Table 3. Bandgap of some solids
Material	Eg (eV)
SrZnSnS4	2.83
copper manganese tin selenide (Cu2MnSnSe4)	0.88
Cs2SnCl5.77Br0.23	4.63
PdSn	0
Tl2Sn2S5	1.17
Li2SnTeO6	4.0